Values from experiment

| composition | core-level binding energy [eV], measured |
|---|---|
| TiN (Fm-3m, for the 2p3/2 line, counted from the Fermi level, by x-ray photoemission, on an epitaxial film, for Ti) | 454.7 |
| Sr3SnO (Pm-3m, for the 3d5/2 line, counted from the Fermi level, by x-ray photoelectron spectroscopy, on a film, for Sn) | 483.87 |
| ZrB2 (P6/mmm, for the 3d5/2 line, counted from the Fermi level, by x-ray photoemission, on an epitaxial film, for Zr) | 178.9 |
| MgB2 (P6/mmm, for the 1s line, counted from the Fermi level, at room temperature, by x-ray photoemission, on a film, for B) | 186.55 |